ZnDy2S4 has a band gap of about 3.1 eV. Nickel gallium sulfide (NiGa2S4) is a semiconductor with a band gap of 1.5 eV. Take the band gap of copper thiocyanate to be about 3.5 eV. Nonacobalt octasulfide is metallic, so its band gap is 0 eV.